Band gap
- SrBi2Nb2O9: 3.43 eV
- Bi0.5Na0.5TiO3: 3.3 eV
- Bi5O7I: 2.59 eV
- Ca4Bi6O13: 2.82 eV
- Ge(BiTe2)2: 0.2 eV
- Bi2Te2.1Se0.9: 0.33 eV